Another example is LaS0.513Se0.487F, with a gap of 2.35 eV. The conduction band of LaSeF (P4/nmm) lies 2.2 eV above its valence band. La is a metal, with no gap. The gap of La₃TaO₇ is around 4.6 eV. Going from LaTaON₂ to La₂S₃, the gap rises from 2.0 eV to 2.8 eV. LaMg is metallic, so its gap is 0 eV. K₂La₂Ti₃O₁₀ is a wide-gap material. Its gap is around 3.6 eV. LaNiSn is metallic, so its gap is 0 eV. La₃NbO₇ possesses a gap of 3.9 eV.